Values from experiment

composition & method & value [GPa] \\
\hline
NbS2 (R3m, 3-layer polytype, powder): Zero-pressure bulk modulus, -V dP/dV, from a third-order Birch-Murnaghan fit of cell volume against pressure up to 14 GPa (V0 = 174 A^3, B' = 8.6), with no phase transition in that range; uncertainty 1 GPa & experiment & 57 \\
Ag2Se (P212121): Approximate pressure at which the band gap of Ag2Se closes on compression, as the narrow-gap semiconducting P212121 phase I transforms to the Pnma phase II, which is metallic by the temperature dependence of its resistivity & experiment & 7.5 \\